Ta0.5Hf0.5N0.5O1.5 has a 2.27 eV band gap. The band gap of CoTeO4 is around 2.42 eV. Titanium(III) oxide chloride is a semiconductor. Its band gap is 1.8 eV. Neodymium indate (NdInO3) (E_g = 4.13 eV) is a wide-gap material. The valence and conduction bands of AgBiSeO are separated by 0.95 eV. It takes 2.65 eV to lift an electron across the band gap of Zn0.51Ga0.49N0.49O0.51.